{"formula": "CeCoGe (P4/nmm, of the Ce moments, by magnetisation, resistivity and neutron diffraction, at low temperature, for Ce)", "source": "experimental", "magnetic order": "antiferromagnetic"}
{"formula": "Ru2SnU2 (P4/mbm, at a low temperature, by specific heat)", "source": "experimental", "magnetic order": "none"}
{"formula": "BaLa2MnS5 (I4/mcm, in a collinear pattern, at 7 K, by neutron diffraction, on a powder)", "source": "experimental", "magnetic order": "antiferromagnetic"}
{"formula": "HoFeO3 (Pna21, orthorhombic distorted perovskite, polar Pbn2_1, 200 K)", "source": "experimental", "magnetic order": "antiferromagnetic"}
{"formula": "V2O3 (Ia-3, powder, cubic bixbyite, 4 K)", "source": "experimental", "magnetic order": "antiferromagnetic"}
{"formula": "Al2Er3 (P42/mnm, by magnetisation measurements, on a levitation-melted sample)", "source": "experimental", "magnetic order": "antiferromagnetic"}
{"formula": "CeGaPd (Pnma, at low temperature)", "source": "experimental", "magnetic order": "antiferromagnetic"}
{"formula": "EuNi2Ge2 (I4/mmm, of the Eu moments, at low temperature, for Eu)", "source": "experimental", "magnetic order": "antiferromagnetic"}
{"formula": "AlCeRu (Pnma, down to 2 K, by magnetic susceptibility)", "source": "experimental", "magnetic order": "none"}
{"formula": "CuInTb (P-62m, noncollinear, with k = (1/2, 1/2, 0.2217), at 1.5 K, by neutron diffraction)", "source": "experimental", "magnetic order": "antiferromagnetic"}
{"formula": "CeSbSc (I4/mmm, by neutron diffraction, at low temperature)", "source": "experimental", "magnetic order": "ferromagnetic"}
{"formula": "NpPt (Cmcm, at low temperature)", "source": "experimental", "magnetic order": "antiferromagnetic"}
{"formula": "Y2Ni3Si5 (Ibam, down to 4.2 K)", "source": "experimental", "magnetic order": "none"}
{"formula": "Cu2PrSi2 (I4/mmm, of the Pr moments, collinear, in the sequence + − + −, by neutron diffraction, for Pr)", "source": "experimental", "magnetic order": "antiferromagnetic"}
{"formula": "CoRh2O4 (Fd-3m, powder, cubic spinel, 4 K)", "source": "experimental", "magnetic order": "antiferromagnetic"}
{"formula": "UAu2Si2 (I4/mmm, tetragonal ThCr2Si2 type)", "source": "experimental", "magnetic order": "antiferromagnetic"}
{"formula": "MnCoGe (Pnma, of the Mn moments, for Mn)", "source": "experimental", "magnetic order": "ferromagnetic"}
{"formula": "CoF3 (R-3c, in a G-type pattern)", "source": "experimental", "magnetic order": "antiferromagnetic"}
{"formula": "NdMnGe (P4/nmm, of the Nd moments, with the Mn moments antiferromagnetic among themselves, at 2 K, by neutron diffraction, on a powder, for Nd)", "source": "experimental", "magnetic order": "ferromagnetic"}
{"formula": "GePd2Tb (Pnma, in a collinear, commensurate pattern, by neutron diffraction, at low temperature)", "source": "experimental", "magnetic order": "antiferromagnetic"}
{"formula": "GaHoPd (Pnma, with collinear moments, at 1.5 K, by neutron diffraction)", "source": "experimental", "magnetic order": "antiferromagnetic"}
{"formula": "CrSb2 (I4/mcm, a spin-density wave of ferromagnetic sheets, varying along c, by neutron diffraction, on a powder, at low temperature)", "source": "experimental", "magnetic order": "antiferromagnetic"}
{"formula": "AuBi2Pr (P4/nmm, by magnetic measurements, on a single crystal)", "source": "experimental", "magnetic order": "antiferromagnetic"}
{"formula": "K2MnSe2 (Ibam, in an incommensurate cycloid, at 10 K, by neutron diffraction, on a powder)", "source": "experimental", "magnetic order": "antiferromagnetic"}
{"formula": "Ba2NiMoO6 (Fm-3m, of the Ni moments, k = (1/2, 1/2, 1/2), by neutron diffraction, on a powder, at low temperature, for Ni)", "source": "experimental", "magnetic order": "antiferromagnetic"}
{"formula": "Bi4U3 (I-43d)", "source": "experimental", "magnetic order": "ferromagnetic"}
{"formula": "La2NaRuO6 (P21/c, in an incommensurate pattern, probably of two interpenetrating helices, at 4 K, by neutron diffraction, on a powder)", "source": "experimental", "magnetic order": "antiferromagnetic"}
{"formula": "Tm3Cu4Ge4 (Immm, at 1.6 K, by neutron diffraction, on a powder)", "source": "experimental", "magnetic order": "antiferromagnetic"}
{"formula": "Cu2MnSnS4 (I-42m, of the Mn moments, with k = (1/2, 0, 1/2), at 2 K, by neutron diffraction, on a single crystal, for Mn)", "source": "experimental", "magnetic order": "antiferromagnetic"}
{"formula": "Fe2Si2U (I4/mmm, a Pauli paramagnet)", "source": "experimental", "magnetic order": "none"}
{"formula": "GdAuMg (P-62m, hexagonal ZrNiAl type)", "source": "experimental", "magnetic order": "antiferromagnetic"}
{"formula": "SmClO (P4/nmm, by magnetic susceptibility, on a single crystal, at low temperature)", "source": "experimental", "magnetic order": "antiferromagnetic"}